Energy gap
- CsCdInTe3: 1.78 eV
- FeSb2Te: 0.27 eV